Ba3LaNb3O12
Bandgap: 4.07 eV

NbAgSe2O7
Bandgap: 3.12 eV

niobium pentabromide (NbBr5)
Bandgap: 2.0 eV

Pb3Nb4O13
Bandgap: 2.95 eV

NbN0.8
Bandgap: 0 eV

CuNbN2
Bandgap: 1.3 eV

Nb3Au
Bandgap: 0 eV

calcium bismuth niobate (CaBi2Nb2O9)
Bandgap: 3.46 eV

BaNb2P2O11
Bandgap: 3.55 eV

HfNb
Bandgap: 0 eV